LaFS0.11Se0.89 is characterized by a band gap of 2.23 eV.

ReSeS ($E_g$ = 1.39 eV) is a semiconductor.